Gap
- LaN5Si3: 4.5 eV
- CaMgZnN2: 2.45 eV
- Li0.8Zn0.2Ge1.8Ga0.2N3: 3.54 eV
- Zn2PN3: 3.7 eV
- Al5C3N: 2.2 eV
- C18H42Bi2I9N3: 2.02 eV